For Tl4Sn5S12, the bandgap is around 1.51 eV.

For SrTb2S4, Eg = 2.88 eV.

Cadmium thiogermanate possesses a bandgap of about 2.52 eV.

Germanium monosulfide (GeS) is a semiconductor. Its bandgap is 1.65 eV.

Cadmium gallium sulfide is a wide-gap material with a bandgap of around 3.44 eV.

For Na6Cd7S10, the bandgap is 2.62 eV.

What is the bandgap of copper magnesium tin sulfide? It is 1.6 eV.

Going from GeS0.39Se0.61 to SrZnSnS4, the bandgap rises from 1.33 eV to 2.83 eV.

Li2SrGeS4 exhibits a bandgap of approximately 3.75 eV.